With an energy gap of 0.73 eV, AgTe is a semiconductor. Take the energy gap of AgCd2GaSe4 to be approximately 1.7 eV. Ag is a metallic conductor, and has no energy gap. AgIn0.95Sn0.05O2 exhibits an energy gap of approximately 2.05 eV.